Nb0.735Co2.265 (P63/mmc) was studied experimentally, and its Young's modulus equals 273 GPa.

As measured, Si (Fd-3m, roughly) is found to have a Young's modulus of 160 GPa.

As measured, ErH2 (Fm-3m, film) is found to have a Young's modulus of 155 GPa.

LaFe4Sb12 (Im-3) was studied experimentally, and its Young's modulus equals 141 GPa.

As measured, Mo5Si3 (I4/mcm) is found to have a Young's modulus of 323 GPa.

Ti0.39Ta0.58V0.03C (Fm-3m) was studied experimentally, and its Young's modulus equals 540 GPa.

As measured, Ti3GeC2 (P63/mmc, 300 K) is found to have a Young's modulus of 321 GPa.

As measured, NdPO4 (P21/c, polycrystal) is found to have a Young's modulus of 164 GPa.

AuSn (P63/mmc) was studied experimentally, and its Young's modulus equals 87 GPa.

As measured, La2Zr2O7 (Fd-3m, powder) is found to have a Young's modulus of 239 GPa.

B6O (R-3m, polycrystal, 99% dense) was studied experimentally, and its Young's modulus equals 484 GPa.

As measured, Fe2SiO4 (Pnma, 296 K) is found to have a Young's modulus of 141 GPa.